Neodymium tin oxide possesses an energy gap of about 3.5 eV.

NdZnAsO is a semiconductor whose energy gap is around 1.9 eV.

NdOs₄As₁₂ is metallic, so its energy gap is 0 eV.

Neodymium ferrite (NdFeO₃) possesses an energy gap of 2.06 eV.

Lu0.5Nd0.5VO4 possesses an energy gap of 3.65 eV.

The energy gap of neodymium sesquiselenide is 1.6 eV.

What is the energy gap of calcium pyroniobate? It is about 4.3 eV.

What is the energy gap of GaNb₄S₈? It is around 0.13 eV.

Nb₃Te₄ is a metallic conductor, and has no energy gap.

Lu₃NbO₇ has an energy gap of approximately 3.8 eV.